The energy gap is 1.2 eV for InCuSeS, 1.35 eV for In2Se3 (R3m), 0.64 eV for In6S7, 0 eV for In0.75Tl0.25, 0.9 eV for Cu0.68Ag0.3InTe2 and 2.62 eV for BaIn2Se4.